| composition | value [1], lab-measured |
|---|---|
| In (I4/mmm, powder, 78 K): Axial ratio c/a of the face-centred tetragonal cell (1 for fcc) of indium with 4 at.% Bi at 78 K, up from 1.08799 at 1 at.% Bi | 1.1004 |
| NbC (Fm-3m, 295 K): Pressure derivative of the bulk modulus, dB/dP at zero pressure (positive: stiffens under compression), from the room-temperature compression curve up to 38.0 GPa, fitted together with B0 = 281(6) GPa; uncertainty 1.5 | 6.2 |
| Ru (P63/mmc, powder): Axial ratio c/a (the ratio itself, not a change) of hcp Ru with 7.04 at.% of the Ru replaced by Pd (by chemical analysis), Pd-saturated at 1000 °C and quenched | 1.5837 |
| TiH2 (I4/mmm): Pressure derivative of the bulk modulus, dK/dP at zero pressure (positive means stiffening), of tetragonal TiH2, from a third-order Birch-Murnaghan fit with K0 = 142(7) GPa to volumes from a quasihydrostatic run to 19 GPa and a nonhydrostatic run to 90 GPa together | 3.3 |
| GaSb (F-43m, 298 K): Pressure derivative dB_T/dP of the isothermal bulk modulus of zinc-blende GaSb, which sets the curvature of its volume-pressure curve (B_T = 56.14 GPa), from ultrasonic data to 2 kbar at 25 degC; positive means stiffening under compression | 4.78 |
| Mg0.98Mn0.02O2H2 (P-3m1, brucite, trigonal, 300 K): dK0T/dP, Reuss bound | 8.9 |
| Bi2TeI (C2/m, powder, monoclinic layered, 300 K): B0' of low-pressure phase, Rose-Vinet EOS | 2.99 |
| SnO2 (P42/mnm): Mode Grüneisen parameter (B/ω)(dω/dP) of the soft B1g Raman mode near 121 cm-1 under hydrostatic pressure (negative: frequency falls under compression) | -10.44 |